Some typical values of the band gap are 6.4 eV for LiSi2N3, 2.7 eV for CuNi(CN)4, 3.0 eV for ThNF, 0 eV for UN, 1.15 eV for Sr3SbN, 0 eV for Nb2N, 5.96 eV for BN (hexagonal), 1.8 eV for Hf3N4, 3.16 eV for Li0.2Zn0.8Ge1.2Ga0.8N3 and 3.7 eV for Zn2PN3.